What is the gap of Ni3Th7? It has none, as it is a metal.

The gap of nickel monosulfide is approximately 0.15 eV.

Trinickel disulphide has a gap of 0 eV. It is a metal.

Nickel ditelluride has no gap: it is a metal.

What is the gap of YbNi2? It has none, as it is a metal.

ThNi2B2C has no gap: it is a metal.

SrNi2Ge2 is metallic, so its gap is 0 eV.

For YbNi4As2, the gap is zero.

Take the gap of Li0.016Ni0.984O to be 3.85 eV.

The valence and conduction bands of HoNi0.92Sb are separated by around 0.15 eV.